Values from experiment

## CrS (P63/mmc)
Measured results
unit cell: a = 3.448 Å, c = 5.754 Å, 14.81 Å³ per atom